Li₃PO₄ possesses a band gap of about 8.0 eV. The conduction band of K₃Li₂Nb₅O₁₅ lies about 3.2 eV above its valence band. LiNb₃O₈'s band gap is approximately 3.71 eV. The band gap is 12.65 eV in LiCaAlF₆, against 3.43 eV in LiMgVO₄. Li₂CoSnS₄ is a semiconductor with a band gap of approximately 2.42 eV. With a band gap of around 4.15 eV, LiGaS₂ is a wide-gap material. The accepted value for the band gap of Li₂Mg₂Ge₂S₆ is 3.18 eV. The band gap is 3.74 eV in Li₄P₂S₆, against 3.26 eV in Li₂CdSnS₄.